What is the gap of Ba3(VO4)2? It is approximately 3.8 eV.

Ba4Ga4SnSe12 possesses a gap of about 2.16 eV.

The accepted value for the gap of BaZr0.999Bi0.001O3 is around 4.9 eV.

Ba4In8Sb16's gap is about 0.1 eV.

BaAlBO3F2 is an insulator whose gap is 7.52 eV.

The conduction band of BaZnBO3F lies 5.56 eV above its valence band.